URuGa has no bandgap: it is a metal. Ruthenium disulfide has a bandgap of 1.3 eV. The conduction band of Mo4Ru2Se8 lies around 1.3 eV above its valence band. For RuGe, Eg = 0.15 eV.